formula, source, unit cell
"TmMnO3 (P63cm, polycrystal)", measured, "a = 6.089 Å, c = 11.383 Å"
Gd3Y(FeO3)4 (Pnma), measured, "a = 5.606 Å, b = 7.675 Å, c = 5.333 Å"